Experimental results

| formula | ordered moment [μB], experimental |
|---|---|
| CoNdSi (P4/nmm, at 2 K, by neutron diffraction, on a powder, for Nd) | 2.1 |
| HoMn6Sn6 (P6/mmm, for Ho) | 8.4 |